For ScCuCa0.03O2, E_g = 3.9 eV. Distrontium copper trioxide (Sr₂CuO₃) has a 1.5 eV bandgap. It takes 1.4 eV to lift an electron across the bandgap of CuTeBr. Copper tantalum nitride (CuTaN₂) (E_g = 1.5 eV) is a semiconductor. The conduction band of Cu₂CeSe₃ lies approximately 0.22 eV above its valence band. Another example is copper indium sulfide, with a bandgap of 1.53 eV.